Experimental results

Q: What unit cell has been measured for Al65Pt23Au12 (Fm-3m, 295 K)?
A: a = 5.952 Å.

Q: What unit cell has been measured for LaCoO3 (R-3c, powder, 293 K)?
A: a = 5.443 Å, c = 13.095 Å.

Q: What unit cell has been measured for C4H4N9O4 (P-1, 85 K)?
A: 10.31 Å³ per atom.

Q: What unit cell has been measured for C5H6ON10 (P-1, 170 K)?
A: 9.53 Å³ per atom.